Band gap
- strontium oxide (SrO): 5.8 eV
- SrHgGeSe₄: 2.42 eV
- CuTaO₃: 2.23 eV
- Ta₃Rh: 0 eV
- bismuth tantalate: 2.7 eV
- copper(II) tantalate: 2.4 eV